The energy gap of YMo₆S₈ is 0 eV, as it is metallic. For YHg₃, the energy gap is zero. The valence and conduction bands of Cs₂NaYI₆ are separated by about 3.65 eV. YB₂C₂ has no energy gap: it is a metal. With an energy gap of around 1.28 eV, Y4O4Se2.83 is a semiconductor. Ir₂Y₃ has no energy gap: it is a metal.